With a forbidden gap of 2.2 eV, Al0.66In1.34Se3 is a semiconductor.

CsCdInTe3 is a semiconductor. Its forbidden gap is about 1.78 eV.

It takes 2.89 eV to lift an electron across the forbidden gap of NaInS1.5Se0.5.

The conduction band of indium phosphide (InP) lies about 1.35 eV above its valence band.

Take the forbidden gap of indium sulfide (In2S3) to be 2.0 eV.

Cs2SnI5.28Cl0.72 is a semiconductor with a forbidden gap of approximately 1.38 eV.